Laboratory data

Researchers measured Th2AlH3.9 (I4/mcm) and found that its unit cell is a = 7.63 Å, c = 6.51 Å.